What is the band gap of Lu2NiMnO6? It is about 1.56 eV. Al2Lu has a band gap of 0 eV. It is a metal. Lu0.5Er0.5VO4 is a wide-gap material. Its band gap is approximately 3.68 eV. What is the band gap of LuPd2Sn? It has none, as it is a metal. Lu is a metallic conductor, and has no band gap. For LuRh5, the band gap is zero.